The band-gap energy is 0.34 eV for CoP₂, 3.24 eV for Cs₂InP₂S₇, 3.0 eV for K₄GeP₄S₁₂, 0.5 eV for Eu₃In₂P₄, 3.65 eV for BaSn(PO₄)₂ and 1.8 eV for CdGeP₂.